Band gap
- In2S3: 2.0 eV
- Sc2S3: 2.8 eV
- AgHgPS4: 2.63 eV
- Ce2S3: 2.0 eV